Table 8. Band-gap energy of some solids
Material	$E_g$ (eV)
LuVO4	3.8
ZrW2O8	4.0
GdBi2ClO4	2.34
Ba3Sc2Cu2Se2O5	3.09
Tl2Mn2O7	1.6
Pr4Se3O4	1.87